UGa3 (Pm-3m, 298.15 K) | experimental | formation enthalpy -153 kJ/mol
YC2 (I4/mmm, give or take 0.059, at 298 K, by Knudsen effusion mass spectrometry) | experimental | formation enthalpy -90.9 kJ/mol
GeO2 (P42/mnm, 298.15 K) | experimental | formation enthalpy -580.1 kJ/mol
ScIr (Pm-3m, give or take 0.031, by direct synthesis calorimetry) | experimental | formation enthalpy -180 kJ/mol
PbS (Fm-3m, give or take 0.023, at 298 K, by oxide melt solution calorimetry) | experimental | formation enthalpy -98 kJ/mol
MgCO3 (R-3c, 298.15 K) | experimental | formation enthalpy -1111 kJ/mol
Bi2S3 (Pnma) | experimental | formation enthalpy -143 kJ/mol
FeBr3 (R-3, powder, 298.15 K) | experimental | formation enthalpy -263.8 kJ/mol